CdIn2Se4 (α) exhibits a band gap of 1.51 eV.

The band gap is 2.67 eV in CsCdTbSe3, against 2.49 eV in Cs2CdGe3Se8.

Cd3PCl3 ($E_g$ = 2.7 eV) is a semiconductor.

K2Cd3Te4 has a wider band gap (2.26 eV) than CdTe (1.48 eV).

BaCdGeSe4 and CdBr2 have band gaps of 1.77 and 4.5 eV, respectively.

Another example is ZnCd3O4, with a band gap of about 2.8 eV.

Cd0.99Be0.01Te is a semiconductor. Its band gap is 1.53 eV.